The conduction band of AgIn5S8 lies 1.8 eV above its valence band.

$E_g$(In0.14Ga0.86Sb) = 0.55 eV.

For CsInSe2, the band gap is approximately 2.81 eV.

The band gap of Ba2InSbSe5 is approximately 1.92 eV.